Sc(IO₃)₃ is characterized by a band gap of about 4.52 eV. Take the band gap of Gd1.05Sc0.95Se3 to be approximately 1.2 eV. The band gap is 4.18 eV in ScV0.2P0.8O4, against 2.4 eV in Sr₃Sc₂Ag₂Se₂O₅. CaSb₂ has a band gap of 0 eV. It is a metal. Al0.8Ga0.2Sb is a semiconductor whose band gap is 1.49 eV. What is the band gap of Ca6As1.01Sb0.99N2? It is approximately 1.5 eV. $E_g$(OsSbS) = 1.2 eV. BaFe₄Sb₁₂ has no band gap: it is a metal. $E_g$(Cu₃SbSe₃) = 0.95 eV.